composition	unit cell (experimental)
C22H22N2O2S2 (P21/c, 100 K)	a = 16.298 Å, b = 7.461 Å, c = 7.992 Å